NaLa(WO4)2's band gap is approximately 4.07 eV. The band gap in CsIn0.33W1.67O6 amounts to around 3.5 eV. Gd3WO6Cl3 is a wide-gap material with a band gap of around 3.65 eV. MoVC has no band gap: it is a metal. For NdVO4 (zircon), Eg = 3.72 eV. TmVO4 has a band gap of 3.7 eV. For CsVO3, Eg = 3.1 eV. VAl3 has no band gap: it is a metal. The band gap of YVO4 is 3.7 eV. For HfV2, the band gap is zero.